Experimental results

By experiment, one obtains for CsCu2Cl3 (Cmcm, film, optical absorption, 90 K) an optical gap of 4.33 eV. Measurements on Rb3Sb2Br9 (P-3m1, at an unstated temperature) yield an optical gap of 2.48 eV. By experiment, one obtains for WS2 (P63/mmc, monolayer, photoluminescence, 295 K) an optical gap of 2.01 eV. By experiment, one obtains for Gd1.9Tb0.1O2S (P-3m1, doped, hexagonal, UV-vis diffuse reflectance) an optical gap of 4.09 eV. Measurements on InSe (R3m, nanostructure, 1 layer, Photoluminescence, 300 K) yield an optical gap of 2.84 eV. Measurements on In1.88W0.12O3 (Ia-3, film, UV-visible transmission) yield an optical gap of 3.63 eV. By experiment, one obtains for Ba2TeO (P4/nmm, for light polarised perpendicular to c, at an unstated temperature, by optical absorption, on a thin flake of a single crystal) an optical gap of 2.93 eV. Measurements on BaCu2SnSe4 (Ama2, roughly, at an unstated temperature) yield an optical gap of 1.72 eV. Measurements on Mo0.5W0.5Se2 (P-6m2, film, 1 layer, micro-photoluminescence, 12 K) yield an optical gap of 1.65 eV. Measurements on WSe2 (P63/mmc, monolayer, 1H monolayer, reflectance contrast, 10 K) yield an optical gap of 1.74 eV. By experiment, one obtains for ZnIn2S4 (P63mc, few layer, 2 layers, hexagonal layered, optical absorption) an optical gap of 2.98 eV. By experiment, one obtains for WSe2 (P63/mmc, monolayer, 1H monolayer, photoluminescence, 300 K) an optical gap of 1.62 eV. By experiment, one obtains for GdAlO3 (Pnma, host exciton energy) an optical gap of 7.08 eV. By experiment, one obtains for BiPO4 (P21/c, from a Tauc plot for an indirect gap, at an unstated temperature, by diffuse reflectance, on a powder) an optical gap of 3.8 eV. By experiment, one obtains for ZnCo2O4 (Fd-3m, film, optical transmission) an optical gap of 2.26 eV. By experiment, one obtains for Cu2CdSiS4 (Pmn21, at an unstated temperature, by diffuse reflectance spectroscopy) an optical gap of 2.52 eV. Measurements on WS2 (P63/mmc, monolayer, 2H monolayer, photoluminescence, 80 K) yield an optical gap of 2.02 eV. By experiment, one obtains for InSe (P-6m2, film, 1 layer, photoluminescence, 300 K) an optical gap of 2.84 eV. By experiment, one obtains for CdO0.92F0.08 (Fm-3m, film, UV-VIS spectra) an optical gap of 2.7 eV. By experiment, one obtains for NaF (Fm-3m) an optical gap of 10.71 eV. Measurements on LaSF (P4/nmm, at an unstated temperature) yield an optical gap of 2.8 eV. By experiment, one obtains for BaCeO3 (Pnma, at an unstated temperature, by optical absorption spectroscopy) an optical gap of 4.1 eV. Measurements on CuGa0.5Cr0.5O2 (R-3m, rhombohedral delafossite, UV-Vis transmittance, 10 K) yield an optical gap of 3.2 eV. By experiment, one obtains for Cs2TeBr6 (Fm-3m, optical) an optical gap of 2.2 eV.